Take the gap of Cs2Sn0.25Ti0.75Br6 to be approximately 1.81 eV.

Going from CsSbS6 to Cs2Hg3S4, the gap rises from 2.25 eV to 2.81 eV.

Cs2SnCl2.57Br3.43 has a gap of approximately 3.51 eV.